The band gap is 2.9 eV for Mg2YVO6, 5.3 eV for gadolinium(III) oxide, 4.3 eV for dieuropium trioxide (Eu2O3), 6.6 eV for YGG, 1.55 eV for calcium manganate, 3.8 eV for Lu3NbO7, 2.82 eV for Ca4Bi6O13, 3.5 eV for CuYO2, 3.0 eV for LiBi4Nb3O14 and 3.8 eV for K2SrTa2O7.